Values from experiment

[measured] CaSc2O4 (Pnma): Ce3+ Stokes shift = 0.32 eV